Energy gap
- Ca2CdP2: 1.98 eV
- Cu2PHO5: 3.2 eV
- Eu3In2P4: 0.5 eV
- boron thiophosphate (BPS4): 3.3 eV